Reported measurements

In the laboratory, TbNiAl2 (Cmcm, polycrystal) shows a unit cell of a = 4.042 Å, b = 10.263 Å, c = 6.893 Å.

According to lab measurements, LiC (Immm) has a unit cell of a = 3.652 Å, b = 4.831 Å, c = 5.434 Å, 11.99 Å³ per atom.